Table 1. Bandgap of some solids
Material	Eg (eV)
Re₂Y	0
V₃Re₇	0
Ta₃Rh	0
Mo0.8Rh0.2	0
RhTa	0
LaRhSb	0
B₂LaRh₃	0
RhI₃	1.2
Rh	0
B₄Rh₄Tm	0